The band gap is 4.63 eV for Cs2SnCl5.77Br0.23 and 1.7 eV for Re₆S₈Br₂.